Table 4. Band gap of some solids
Material	Eg (eV)
Ca₂FeClO₃	2.19
Ca0.95Mn0.05MoO4	3.76
NaV₂O₅	0.9
Lu0.5Er0.5VO4	3.68
Cu₂O	2.1
LiMgVO₄	3.43